BiAgOS exhibits a bandgap of 1.5 eV.

BiRhO₃ is a semiconductor whose bandgap is approximately 1.3 eV.

BaCoSO's bandgap is 1.3 eV.

Manganous oxide (MnO) is a wide-gap material with a bandgap of about 3.6 eV.

Bismuth pyrostannate (Bi₂Sn₂O₇) is a semiconductor. Its bandgap is 2.75 eV.

Another example is calcium oxide, with a bandgap of 7.0 eV.

The conduction band of ytterbium orthoaluminate lies approximately 5.0 eV above its valence band.

The bandgap is 2.7 eV in SrGeO₃ (Pm-3m), against 1.4 eV in Rh₂O₃ (I).

C₁₄H₁₄N₂O₂ is a semiconductor with a bandgap of 2.5 eV.